K7NbAs4 has a 1.8 eV band gap. Zr0.25Nb0.75 has a band gap of 0 eV. It is a metal. Another example is NbBr5, with a band gap of about 2.0 eV. KNb3O8's band gap is 3.7 eV. Nb2B5 is a metallic conductor, and has no band gap. NbI5 is known to have a band gap of 1.0 eV. What is the band gap of Nb5OPt3? It has none, as it is a metal. The band gap of NbB2 is 0 eV, as it is metallic. The band gap of Nb3Sb is 0 eV, as it is metallic. CeNbO4 is known to have a band gap of about 3.25 eV.